Cobalt chromite (CoCr2O4) has a wider energy gap (2.5 eV) than nickel(II) chromite (1.8 eV).